Laboratory data

| formula | value [wt% Hf], lab-measured |
|---|---|
| V (Im-3m): Solid solubility limit of Hf in bcc vanadium at 1300 C, about 3 wt% Hf (roughly 0.9 at.%; phase diagram accurate to +/- 2 wt%), beyond which HfV2 forms | 3 |